Bi2Ga4O9 is a semiconductor whose forbidden gap is approximately 2.75 eV. Consider Ga0.75In0.25Sb, which has a forbidden gap of 0.5 eV. In0.821Ga0.179As has a forbidden gap of about 0.54 eV. Ga0.2In1.8Se3 (Eg = 1.98 eV) is a semiconductor. For In0.93Ga0.07As, the forbidden gap is about 0.48 eV. BaCu3GaS4 is a semiconductor with a forbidden gap of about 2.2 eV.